Cs2AgBr2I
Band-gap energy: 3.53 eV

Ag0.5Ga0.5Ge0.5Se2
Band-gap energy: 1.86 eV

AgAsS2
Band-gap energy: 2.08 eV

AgIn2
Band-gap energy: 0 eV

AgBi(PS3)2
Band-gap energy: 1.7 eV

AgAlP2Se6
Band-gap energy: 2.42 eV